Values from experiment

Ti0.39Ta0.58V0.03C (Fm-3m, load 0.006 N) | lab-measured | nanoindentation hardness 32.4 GPa